Cu10.45Fe0.87Zn0.49As3.70Sb0.27S13.19 (I-43m) was studied experimentally, and its highest zone-centre phonon equals 385 cm⁻¹. GeH (R-3m, powder, layered 6R) was studied experimentally, and its highest zone-centre phonon equals 2000 cm⁻¹. Sb (R-3m, at room temperature, by Raman spectroscopy, on crystalline antimony of 99.999% purity) was studied experimentally, and its highest zone-centre phonon equals 150 cm⁻¹. As measured, CoAl2O4 (Fd-3m) is found to have a highest zone-centre phonon of 755 cm⁻¹. As measured, La2MnCoO6 (P21/c, polycrystal, 295 K) is found to have a highest zone-centre phonon of 642 cm⁻¹. GdFe3(BO3)4 (R32, powder) was studied experimentally, and its highest zone-centre phonon equals 1302 cm⁻¹. As measured, BiI (C2/m) is found to have a highest zone-centre phonon of 115 cm⁻¹. Bi2Se2Te (R-3m, film, rhombohedral tetradymite (skippenite)) was studied experimentally, and its highest zone-centre phonon equals 157.3 cm⁻¹. As measured, KCuC2 (P42/mmc, powder) is found to have a highest zone-centre phonon of 1959 cm⁻¹. As measured, GaV4S8 (F-43m, the highest of the infrared-active modes, at 100 K, by infrared reflectivity, on a single crystal) is found to have a highest zone-centre phonon of 443 cm⁻¹. As measured, MgGeO3 (R-3, powder, 293 K) is found to have a highest zone-centre phonon of 719 cm⁻¹. As measured, Cs3Bi2Br9 (P-3m1, film, trigonal, 300 K) is found to have a highest zone-centre phonon of 191 cm⁻¹.